Some typical values of the bandgap are 2.08 eV for Ag2SrSiS4, 5.1 eV for CdSiO3, 0 eV for ZrSi, 1.3 eV for BaSi2, 4.12 eV for SmInO3, 0.63 eV for SmTe, 2.53 eV for SmSF, 0.7 eV for Sm2Te3, 0 eV for SmPt3Si and 5.0 eV for Sm2O3.